{"formula": "Ca3MnCoO6 (R-3c): Onset temperature of up-up-down-down antiferromagnetic chain order, at which electric polarization also appears, with 4% of the Mn replaced by Co (Ca3Co1.04Mn0.96O6)", "source": "measured", "value [K]": 16.5}
{"formula": "YbP (Fm-3m, polycrystal): Néel temperature of YbP with 16% of its P sites vacant (YbP0.84), below which the Yb moments order antiferromagnetically, fcc type II, by a first-order transition", "source": "measured", "value [K]": 0.64}
{"formula": "NbB2 (P6/mmm, polycrystal): Superconducting transition temperature (resistive onset) of NbB2 with 25% of the Nb replaced by Mo; pure arc-melted NbB2 showed no superconductivity", "source": "measured", "value [K]": 6.98}
{"formula": "LaTiO3 (Pnma, polycrystal): Néel temperature (antiferromagnetic order) of La1-xSrxTiO3 with x = 0.045 of the La replaced by Sr, the limit of the antiferromagnetic phase, down from about 145 K without Sr", "source": "measured", "value [K]": 100}